Table 9. Energy gap of some solids
Material	Eg (eV)
MgZn₅	0
Sr₂MgWO₆	3.6
Mg₂SiO₄	8.7
LaMgZn₂	0
MgWO₄	4.06
Mg(ScSe₂)₂	2.3
HgMg₂	0
Mg₂YVO₆	2.9
MgY₂S₄	2.38
Mg3Sb1.5Bi0.5	0.28